Table 1. Band gap of some solids
Material	E_g (eV)
(TaSe₄)₂I	0.26
barium tantalum oxynitride	1.8
Zn₃Ta₂O₈	4.5
PtTa	0